$E_g$(cesium iodide (CsI)) = 6.2 eV. The conduction band of Cs3Bi2I6Br3 lies about 2.05 eV above its valence band. The conduction band of Cs5Cu3Cl6I2 lies approximately 3.74 eV above its valence band. Take the band gap of CsAu(IO3)4 to be 2.6 eV.